Ti0.9375V0.0625O2
Band-gap energy: 2.91 eV

HoNbO₄
Band-gap energy: 4.93 eV

Pb₅Ge₃O₁₁
Band-gap energy: 3.2 eV

Sr₂ZnMoO₆
Band-gap energy: 2.7 eV

ThTeO
Band-gap energy: 1.45 eV

Dy₂O₃
Band-gap energy: 5.0 eV